compound	smallest direct gap (experimental) [eV]
GeS0.39Se0.61 (Pnma, room-temperature absorption)	1.35
GeS (Pnma, photoreflectance, 295 K)	1.59
PbIn6Te10 (P3221, optical absorption)	1.08
Mo0.5W0.5S2 (P63/mmc, 2H, reflectance spectroscopy, 80 K)	1.94
CuSbS2 (Pnma, film, chalcostibite, UV-vis absorption)	1.58
Al0.74Ga1.26O3 (R-3c, rhombohedral corundum alpha phase, Mueller matrix spectroscopic ellipsometry, along c, 300 K)	6.65
CuSbS2 (Pnma, film, chalcostibite, FTIR transmission and reflection, 300 K)	1.6
MnTe (P63mc, film, UV-Vis absorption)	2.7